The accepted value for the band gap of LiIn2CuSe4 is 1.5 eV. Consider Cu2Tl2SnS4, which has a band gap of about 1.4 eV.